Experimental results

[experimental] Si2N2O (Cmc21): Average volume compressibility, -(1/V) dV/dP, between ambient pressure and 23 kbar (positive means that the cell shrinks under pressure); uncertainty 4 in the same unit: value = 79 1e-5 1/kbar